Laboratory data

formula, source, value [fraction of Sn sites]
"SnTe (Fm-3m, polycrystal): Upper bound on the solubility of Ni in rock-salt SnTe, as x in Sn1-xNixTe (the limit lies between 0 and this value); excess Ni precipitates as Ni3SnTe2", lab-measured, 0.01